Bandgap
- NaBi3O4Cl2: 3.04 eV
- Cs4CuSb2Cl12: 1.0 eV
- Cs2NaBiCl6: 3.42 eV
- CsAgCl2: 4.17 eV
- La3Se4Cl: 1.75 eV
- Cs3Sb1.48Bi0.52Cl9: 2.83 eV